SnB2O3F2 (Eg = 5.1 eV) is an insulator. SbF3 is characterized by an energy gap of about 4.3 eV. LaFS0.11Se0.89's energy gap is around 2.23 eV. For BaCuTeF, Eg = 2.3 eV. Consider CaF2, which has an energy gap of 12.0 eV. LiYF4 is known to have an energy gap of 10.3 eV. Consider LiSrAlF6, which has an energy gap of about 10.4 eV. BaF2 exhibits an energy gap of around 10.59 eV. What is the energy gap of Zn2NF? It is approximately 2.8 eV. LaFS0.25Se0.75 is known to have an energy gap of 2.28 eV.